Table 5. Bandgap of some solids
Material	Eg (eV)
NdSF	2.6
cerium fluorosulfide (CeSF)	2.08
Bi₇O₅F₁₁	4.05
sodium fluoride (NaF)	11.5
Na₃Sn₂ClF₆	3.88
Sr₃Ti₂O₅F₄	3.51
EuFBiS₂	0
YLF (LiYF₄)	10.3
antimony(III) fluoride (SbF₃)	4.3
manganese difluoride (MnF₂)	9.0